Tl2InGaTe4's band gap is about 0.88 eV.

AgInSnSe4 and Nd4InSbS9 have band gaps of 0.94 and 2.12 eV, respectively.

How wide is the band gap in tetraindium triselenide? It's around 0.65 eV.

Indium sulfide (In2S3) is known to have a band gap of 2.0 eV.

Take the band gap of Ba2GdInSe5 to be approximately 2.24 eV.

InNi3 is metallic, so its band gap is 0 eV.

What is the band gap of LiGa0.55In0.45Te2? It is 1.84 eV.

The conduction band of In(PO3)3 lies 5.6 eV above its valence band.

For InMo6Se8, the band gap is zero.